How wide is the bandgap in HfS0.8Se1.2? It's about 1.54 eV.

For K4Hf3Se14, $E_g$ = 2.02 eV.

$E_g$(HfSe2) = 1.13 eV.

Another example is HfO2, with a bandgap of 5.8 eV.